zirconium pentatelluride (ZrTe5)
Energy gap: 0.07 eV

FeSb2Te
Energy gap: 0.27 eV

CuTeCl
Energy gap: 1.4 eV

Rh3Te4
Energy gap: 0 eV

dicerium tritelluride
Energy gap: 1.2 eV

potassium hexabromotellurate (K2TeBr6)
Energy gap: 2.17 eV